Copper zinc tin selenide has a 1.0 eV band gap. With a band gap of around 1.3 eV, cadmium selenochromite (CdCr₂Se₄) is a semiconductor. Sb0.4Bi0.6SeI is a semiconductor with a band gap of around 1.34 eV. How wide is the band gap in CuAuSe₄? It's 0.52 eV. Copper(II) selenite has a band gap of 3.9 eV. The conduction band of Ga0.8In1.2Se3 lies about 2.19 eV above its valence band. Tl₂Mo₆Se₆ is a metal (Eg = 0 eV). Consider Cu2CdGeS1.6Se2.4, which has a band gap of 1.61 eV. Na₂ZnSe₂ has a wider band gap (2.9 eV) than PbTe0.45Se0.35S0.2 (0.34 eV).